Zn0.97Cd0.03Se (Eg = 2.66 eV) is a semiconductor. Another example is Ba2As2Se5, with a band gap of 1.45 eV.